The energy gap is 2.3 eV for BaY2NiO5, 0 eV for YFe2SiC, 0 eV for YGe and 0 eV for La0.75Y0.25.